Hg(CNO)₂ is characterized by a bandgap of approximately 4.4 eV. Consider Li₂HgSnSe₄, which has a bandgap of around 1.93 eV. HgEuGeSe₄ is a semiconductor. Its bandgap is approximately 1.97 eV. Cd0.2995Hg0.7005Te is characterized by a bandgap of about 0.23 eV.